The band gap in Cs3Bi1.34Sb0.66Br9 amounts to 2.49 eV.

Another example is CsPbBr0.3Cl2.7, with a band gap of 2.86 eV.

CsCuS₆ has a wider band gap (2.2 eV) than CsCuCe₂S₆ (2.0 eV).

Consider CsInSn₂S₆, which has a band gap of 2.47 eV.

The valence and conduction bands of CsCuTeS₃ are separated by around 2.15 eV.

Cesium titanium iodide (Cs₂TiI₆) (E_g = 1.02 eV) is a semiconductor.

E_g(CsCu₅Se₃) = 1.4 eV.

Another example is CsSnBrCl₂, with a band gap of 2.42 eV.

CsSnCl0.3Br2.7 is a semiconductor. Its band gap is 1.87 eV.